- BaCo1.94Ir0.06As2 (I4/mmm, calorimetric): Debye temperature (experimental) 283 K